Measured properties

## LiCo0.96Al0.04O2 (R-3m)
Experimental results
unit cell: a = 2.814 Å, c = 14.062 Å

## NaSbF6 (Fm-3m)
Experimental results
unit cell: a = 8.184 Å, 17.13 Å³ per atom

## Eu2Mo2Se2O13H2F2 (Pmn21, orthorhombic polar Pmn21, 293 K)
Experimental results
unit cell: a = 7.077 Å, b = 9.144 Å, c = 9.017 Å

## ScGaZnO4 (R-3m)
Experimental results
unit cell: a = 3.26 Å, c = 25.91 Å

## Th2Ga (I4/mcm)
Experimental results
unit cell: a = 7.481 Å, c = 5.95 Å, 27.75 Å³ per atom

## Mn3V2Si3O12 (Ia-3d)
Experimental results
unit cell: a = 11.83 Å, 10.35 Å³ per atom

## Ti4AlN3 (P63/mmc, powder)
Experimental results
unit cell: c = 23.381 Å

## V2NiO6 (P-1)
Experimental results
unit cell: 10.88 Å³ per atom

## NaV3P3O12 (Imma)
Experimental results
unit cell: a = 10.488 Å, b = 13.213 Å, c = 6.455 Å, 11.77 Å³ per atom

## Co (P4132, nanostructure)
Experimental results
unit cell: a = 6.097 Å

## LiMn2O4 (Fd-3m)
Experimental results
unit cell: a = 8.244 Å, 10.00 Å³ per atom

## Mn3ZnC (P4/mmm, powder, tetragonal distorted antiperovskite, 120 K)
Experimental results
unit cell: a = 3.919 Å, c = 3.915 Å

## Ba6Ca6Tl5Cu9O29 (P4/mmm)
Experimental results
unit cell: a = 3.84 Å, c = 51.54 Å, 13.82 Å³ per atom

## CsSmZnTe3 (Cmcm, 153 K)
Experimental results
unit cell: a = 4.437 Å, b = 16.684 Å, c = 11.772 Å, 36.31 Å³ per atom

## Al2Si2H4O9 (Cc)
Experimental results
unit cell: 9.76 Å³ per atom

## LaMg (Pm-3m)
Experimental results
unit cell: a = 3.96 Å, 31.05 Å³ per atom

## Mg0.99Co0.01MoO4 (C2/m)
Experimental results
unit cell: a = 10.279 Å, b = 9.292 Å, c = 7.029 Å

## BaSr3(SnO3)4 (Pnma)
Experimental results
unit cell: a = 5.733 Å, b = 8.099 Å, c = 5.749 Å

## HoAlO3 (Pnma)
Experimental results
unit cell: a = 5.324 Å, b = 7.37 Å, c = 5.182 Å, 10.17 Å³ per atom

## BPH9C2 (P21/c)
Experimental results
unit cell: 9.72 Å³ per atom

## CsSrF3 (Pm-3m)
Experimental results
unit cell: a = 4.75 Å

## RbSn3As3 (Pnma)
Experimental results
unit cell: a = 10.321 Å, b = 4.092 Å, c = 19.57 Å

## LiYbPb (P-6m2, 293 K)
Experimental results
unit cell: a = 4.918 Å, c = 10.921 Å, 25.42 Å³ per atom

## Ag2SO3 (P21/c)
Experimental results
unit cell: a = 4.651 Å, b = 7.891 Å, c = 11.173 Å

## NaDyO2 (Fm-3m)
Experimental results
unit cell: a = 4.8 Å

## Pr2Hf2O7 (Fd-3m, powder, cubic pyrochlore, 300 K)
Experimental results
unit cell: a = 10.684 Å

## Mo0.91W0.09Te2 (P63/mmc, 2H)
Experimental results
unit cell: a = 3.519 Å, c = 13.973 Å

## GaMo4Se8 (F-43m, 100 K)
Experimental results
unit cell: a = 10.161 Å, 20.17 Å³ per atom

## Mg1.888Sn (Fm-3m)
Experimental results
unit cell: a = 6.763 Å

## C11H7 (P-1, 200 K)
Experimental results
unit cell: 9.94 Å³ per atom

## SnClF (Pnma)
Experimental results
unit cell: a = 6.126 Å, b = 4.365 Å, c = 10.136 Å, 22.59 Å³ per atom

## NdCoPO (P4/nmm, powder, 295 K)
Experimental results
unit cell: a = 3.904 Å, c = 8.182 Å